{"formula": "Fe2As (P4/nmm): Mn content x in Fe2.1-xMnxAs below which replacing Fe by Mn keeps the Fe2As-type antiferromagnetic spin structure (measured from 77 to 600 K); from this x up to 1.52 a first-order transition to an Mn2Sb-type ferrimagnetic state appears", "source": "measured", "value [Mn atoms per formula unit (x in Fe2.1-xMnxAs)]": 1.29}